Reported measurements

UO2 (Fm-3m) by measurement -> unit cell a = 5.468 Å, 13.63 Å³ per atom
Yb9Zn4Bi9 (Pbam, 293 K) by measurement -> unit cell a = 12.57 Å, b = 22.028 Å, c = 4.64 Å, 29.20 Å³ per atom
Na2HfSi2O7 (P-1, 293 K) by measurement -> unit cell 12.39 Å³ per atom
RbCdZrF7 (Cmcm) by measurement -> unit cell a = 6.78 Å
PdSe2O5 (C2/c, 193 K) by measurement -> unit cell a = 12.198 Å, b = 5.55 Å, c = 7.2 Å
Li3V6O13 (C2/m, 295 K) by measurement -> unit cell 10.53 Å³ per atom
Ni3Pb2S2 (R-3m) by measurement -> unit cell a = 5.576 Å, c = 13.658 Å, 17.51 Å³ per atom
CdCrF6 (R-3) by measurement -> unit cell a = 5.14 Å, c = 14.075 Å
HgHClO4 (Pbcm, 170 K) by measurement -> unit cell a = 4.638 Å, b = 11.406 Å, c = 7.197 Å, 13.60 Å³ per atom
In4SnSe4 (Pa-3) by measurement -> unit cell a = 12.69 Å
PrMnO3 (Pnma, 295 K) by measurement -> unit cell c = 5.448 Å
La3Si6N11 (P4bm, 293 K) by measurement -> unit cell a = 10.199 Å, c = 4.841 Å, 12.59 Å³ per atom
Rh0.66Pt0.33 (Fm-3m, fcc solid solution, 300 K) by measurement -> unit cell a = 3.845 Å
NH12NbC4O13 (P21/m, 153 K) by measurement -> unit cell 9.36 Å³ per atom
NpO2 (Fm-3m) by measurement -> unit cell a = 5.434 Å, 13.37 Å³ per atom
La2Ni2In (P4/mbm, tetragonal Mo2FeB2 type) by measurement -> unit cell a = 7.645 Å, c = 3.891 Å
C3O4N5Cl4 (P21/c, 296 K) by measurement -> unit cell 16.20 Å³ per atom
Ba2Mg(BO2)6 (R-3) by measurement -> unit cell a = 7.094 Å, c = 16.721 Å
Ag3AsS3 (R3c) by measurement -> unit cell a = 10.82 Å, c = 8.69 Å, 20.98 Å³ per atom
LiAg2Sn (Fm-3m) by measurement -> unit cell a = 6.592 Å
GdHSe2O8 (Pbca) by measurement -> unit cell a = 9.204 Å, b = 13.516 Å, c = 10.04 Å, 13.01 Å³ per atom
SmGa2Pd2 (I4/mmm, 298 K) by measurement -> unit cell a = 4.217 Å, c = 10.414 Å, 18.52 Å³ per atom
C5H7 (P21/c, 220 K) by measurement -> unit cell 9.38 Å³ per atom
NpB2 (P6/mmm) by measurement -> unit cell a = 3.165 Å, c = 3.975 Å, 11.49 Å³ per atom
PdBr2 (C2/c) by measurement -> unit cell b = 3.96 Å
Zn0.9301Cd0.0699S (P63mc) by measurement -> unit cell c = 6.294 Å
LiPtF6 (R-3) by measurement -> unit cell a = 5.024 Å, c = 13.623 Å
Fe3.02Ni1.00Co0.06P1.92 (Pnma) by measurement -> unit cell a = 5.792 Å, b = 3.564 Å, c = 6.691 Å
MnSnPd2 (Fm-3m, polycrystal) by measurement -> unit cell a = 6.383 Å
SrGe2O5 (Pnma, beta, orthorhombic, Pnma setting, 296 K) by measurement -> unit cell a = 6.753 Å, b = 5.872 Å, c = 9.28 Å
CoAl0.2Fe1.8O4 (Fd-3m) by measurement -> unit cell a = 8.353 Å
LiAlPO4(OH) (P-1, triclinic montebrasite) by measurement -> unit cell a = 5.18 Å, b = 7.15 Å, c = 5.04 Å